FeAgO2
Band gap: 1.82 eV

La2Ti2O7
Band gap: 3.8 eV